CsCuPSe₃
Band gap: 2.44 eV

Zn₂PN₃
Band gap: 3.7 eV

Cd₃P₂
Band gap: 0.55 eV

SrCd₂P₂
Band gap: 1.29 eV

Cs₂FeP₂Se₆
Band gap: 2.02 eV

TaP
Band gap: 0 eV

Mg₃P₂
Band gap: 1.6 eV

Cd₂P₃Cl
Band gap: 1.87 eV

ScV0.4P0.6O4
Band gap: 3.61 eV

LiCdP
Band gap: 1.3 eV